| Compound | E_g (eV) |
|---|---|
| Er(FeGe)2 | 0 |
| PtFe | 0 |
| CuFe2Ge2 | 0 |
| ZnFe2O4 | 1.9 |
| Ba2FeSbS5 | 0.95 |
| NaIn0.9Fe0.1O2 | 2.8 |
| NaFe(WO4)2 | 2.3 |
| FeSi2 | 0.85 |
| LaFe4As12 | 0 |
| FeP4 | 0.32 |